The bandgap is 1.92 eV for AgInO₂, 3.7 eV for BaTeO₃ (P21/m), 3.9 eV for CuSeO₃ and 2.1 eV for UO₂.